Reported measurements

[experimental] Al0.948N0.844O0.156 (P63mc, film): unit cell = c = 4.95 Å
[experimental] SrLi2GeS4 (I-42m, 293 K): unit cell = a = 6.542 Å, c = 7.751 Å, 20.73 Å³ per atom
[experimental] K4CdCl6 (R-3c): unit cell = a = 12.06 Å, c = 14.77 Å, 28.19 Å³ per atom
[experimental] Si0.25Ge0.75 (P63/mmc): unit cell = a = 3.95 Å, c = 6.526 Å